W2C (P-31m) by measurement -> Vickers hardness 17 GPa